{"formula": "K7SrBi2B15O30 (R32, 296 K)", "source": "experimental", "unit cell": "a = 13.251 Å, c = 15.288 Å, 14.09 Å³ per atom"}
{"formula": "ReSe2Cl12 (Fdd2)", "source": "experimental", "unit cell": "a = 11.538 Å, b = 12.677 Å, c = 21.474 Å, 26.17 Å³ per atom"}
{"formula": "C3HN (P21, 293 K)", "source": "experimental", "unit cell": "13.63 Å³ per atom"}
{"formula": "TiSO5 (Pnma, 298 K)", "source": "experimental", "unit cell": "a = 10.953 Å, b = 5.152 Å, c = 6.426 Å, 12.95 Å³ per atom"}
{"formula": "Bi2Pd (C2/m)", "source": "experimental", "unit cell": "24.95 Å³ per atom"}
{"formula": "Eu2CuH4S2O12 (P21/c, 293 K)", "source": "experimental", "unit cell": "10.97 Å³ per atom"}
{"formula": "C10H10Br8N2Sn (P-1, 293 K)", "source": "experimental", "unit cell": "16.66 Å³ per atom"}
{"formula": "Li4P6O17 (P-1, triclinic loop-branched chain ultraphosphate, 100 K)", "source": "experimental", "unit cell": "a = 7.372 Å, b = 8.929 Å, c = 10.858 Å"}